NbReSi
Forbidden gap: 0 eV

SiSbTe₃
Forbidden gap: 0.6 eV

ReSi1.75
Forbidden gap: 0.15 eV

Co₃Si
Forbidden gap: 0 eV

SmCo₉Si₄
Forbidden gap: 0 eV

silicon(IV) selenide
Forbidden gap: 2.4 eV